LaTmS3 has a 1.6 eV bandgap.

CaLa4Ti4O15's bandgap is approximately 3.79 eV.

LaZnAsO is a semiconductor. Its bandgap is 1.5 eV.

For LaZrO2N, the bandgap is 2.8 eV.